Some typical values of the energy gap are 5.0 eV for Sr(SbO3)2, 2.9 eV for Sr3Sc2Cu2Se2O5, 2.35 eV for SrCaTa2(NO2)2 and 0 eV for Rh4Sn13Sr3.